Band gap
- AgHgPS₄: 2.63 eV
- CuPS₃: 2.2 eV